Pb₃Sb₈S₁₅ exhibits a bandgap of around 1.6 eV.

The bandgap of lead monotelluride (PbTe) (0.31 eV) is narrower than that of strontium orthoplumbate (Sr₂PbO₄) (1.75 eV).

Pb₅Sb₄S₁₁ is known to have a bandgap of 1.32 eV.

Take the bandgap of Pb0.94Ge0.06Se to be around 0.28 eV.

The accepted value for the bandgap of Cs₂PbI₂Cl₂ is around 3.04 eV.

SnTe(PbSe)₄ is characterized by a bandgap of 0.14 eV.

La₂PbSe₄ is a semiconductor whose bandgap is 1.26 eV.

Take the bandgap of Li₂PbSiS₄ to be 2.51 eV.

For Pb₂BO₃Br, the bandgap is 3.33 eV.